E_g(Ba₃Zr₂S₇) = 1.28 eV. Ba₂Sb₂O₂S₃ has a wider gap (2.78 eV) than Ba₂BiInS₅ (1.55 eV). Take the gap of Cs₂Sn₂S₆ to be 2.44 eV. The valence and conduction bands of calcium sulphide (CaS) are separated by about 4.4 eV. RbCuTeS₃ possesses a gap of about 1.95 eV. Cu2Ga2.4ZnS5.6 is a semiconductor. Its gap is approximately 2.3 eV. Li₂SrGeS₄ has a wider gap (3.75 eV) than thallium pentasulfide (Tl₂S₅) (1.5 eV). Zr0.2Ti0.8S3 is a semiconductor. Its gap is about 1.19 eV.